How wide is the energy gap in RbCl? It's 8.29 eV. CuSe2Cl is a semiconductor. Its energy gap is 1.45 eV. Consider Gd2CCl2, which has an energy gap of 0.39 eV. Pb2VO2(SeO3)2Cl is known to have an energy gap of around 2.41 eV.